The bandgap is 2.09 eV for Ba3Sc0.5In1.5O5Cu2S2 and 2.95 eV for Pb3Nb4O13.